YTiO₃
Bandgap: 1.0 eV

gadolinium copper oxide
Bandgap: 1.41 eV

CuRhO₂
Bandgap: 1.9 eV

lithium metavanadate
Bandgap: 3.1 eV

arsenious oxide (As₂O₃)
Bandgap: 4.0 eV

BBO
Bandgap: 6.2 eV

holmium vanadate (HoVO₄)
Bandgap: 3.79 eV

yttrium vanadate
Bandgap: 3.7 eV

Bi(BO₂)₃
Bandgap: 4.55 eV

neodymium orthochromite (NdCrO₃)
Bandgap: 3.1 eV